| Crystal | Band gap (eV) |
|---|---|
| Sr₂ScO₃F | 5.38 |
| MgSrSnSe₄ | 1.8 |